Table 7. Bandgap of some solids
Material	E_g (eV)
Cd(LuS2)2	2.5
AgLa3GeS7	2.5
Ag2SO4	3.86
K3GeS3(OH)(H2O)	3.7